Measured properties

composition	value (experimental) [at% of metal atoms]
B2W (P63/mmc, polycrystal): Approximate solubility limit of Cr in WB2 reactively sintered from the elements at 1800 degC: the Cr share of the metal atoms around which CrB2 starts to appear as a second phase (8 at% dissolves fully; the source puts the limit below this value in its abstract and above it in its text)	16